The band gap of aluminium antimonide is approximately 1.6 eV.

For chromium antimonide (CrSb), the band gap is zero.

For Sn3Sb2, the band gap is zero.

Eg(trisodium antimonide (Na3Sb)) = 1.1 eV.

How wide is the band gap in Ca6As1.01Sb0.99N2? It's 1.5 eV.

Consider diantimony trisulfide, which has a band gap of 1.7 eV.

Antimony sulfobromide (SbSBr) is a semiconductor with a band gap of around 2.22 eV.

Eg(antimony selenobromide) = 1.84 eV.

For cerium monoantimonide, the band gap is zero.

The conduction band of Ca6Sb0.94Bi1.06N2 lies 1.1 eV above its valence band.